What is the bandgap of ZnF₂? It is approximately 7.0 eV.

Another example is KF, with a bandgap of 10.8 eV.

EuCu₂SnSe₄ exhibits a bandgap of around 1.55 eV.

For KEuPSe₄, E_g = 1.88 eV.

For Eu(MgBi)₂, E_g = 0.3 eV.

The bandgap of Eu₃S₄ is 1.7 eV.